The band gap is 1.38 eV for Pb₁₄As₆S₂₃ and 2.3 eV for lead hexaferrite.